Another example is HoNiSb, with a bandgap of 0.15 eV. MnSb2Se4 possesses a bandgap of about 0.31 eV.